C2H2N (C2/m, 150 K) by measurement -> unit cell 9.29 Å³ per atom
Cr4Co3P6O24 (P-1) by measurement -> unit cell 10.71 Å³ per atom
Ba0.92La1.08Mn1.048Ru0.952O6 (Pnma, 300 K) by measurement -> unit cell a = 5.598 Å, b = 7.916 Å, c = 5.62 Å
Cs6Ni5F6 (Cmce) by measurement -> unit cell a = 6.184 Å, b = 14.555 Å, c = 21.451 Å, 28.39 Å³ per atom
Tl10Hg3Cl16 (I4/m) by measurement -> unit cell a = 8.49 Å, c = 23.729 Å, 29.49 Å³ per atom
LaFeAsO (P4/nmm, powder, ZrCuSiAs-type tetragonal) by measurement -> unit cell a = 4.034 Å, c = 8.745 Å
InAg(WO4)2 (P2/c) by measurement -> unit cell a = 10.44 Å, b = 5.87 Å, c = 5.07 Å
MnB4 (P21/c, monoclinic, Peierls-distorted, P21/c setting, 300 K) by measurement -> unit cell a = 5.476 Å, b = 5.367 Å, c = 5.502 Å
K2Mo2H4C4O15 (P21/c, 150 K) by measurement -> unit cell 12.91 Å³ per atom
KCoAsO4 (R-3, powder, 295 K) by measurement -> unit cell a = 5.04 Å, c = 28.764 Å
NbSe1.2S0.8 (P63/mmc) by measurement -> unit cell a = 3.398 Å, c = 12.387 Å
SrSiO3 (C2/c, 293 K) by measurement -> unit cell 14.92 Å³ per atom